Reported measurements

According to lab measurements, PbTe0.55Se0.35S0.1 (Fm-3m) has a band gap of 0.32 eV.